EuCu2SnSe4
Bandgap: 1.55 eV

EuErCuS3
Bandgap: 1.93 eV

Sr2GaO3CuSe
Bandgap: 1.86 eV

CuGa3S5
Bandgap: 2.4 eV

Cu2SrSiS4
Bandgap: 3.04 eV

Cu3AsS3
Bandgap: 1.0 eV

Ti0.96Cu0.04O2
Bandgap: 3.06 eV

CuGaSe2
Bandgap: 1.68 eV

La5Cu6O4S7
Bandgap: 2.0 eV

Cu6Ge6O18
Bandgap: 3.47 eV